Bandgap
- Ag₆PS₅Br: 1.95 eV
- HfOsP: 0 eV